Measured properties

Experiments find that CsPrP4O12 (P21/c, 298 K) has a unit cell of 14.28 Å³ per atom.